Values from experiment

## AlAs (F-43m, film): Rise of the zone-centre TO phonon frequency of AlAs(1-x)Sb(x) for each 0.1 increase in As fraction (so it falls by this much for each 0.1 of As replaced by Sb); one-mode and nearly linear from AlSb to AlAs
Experimental results
value: 4 cm-1 per 0.1 of As fraction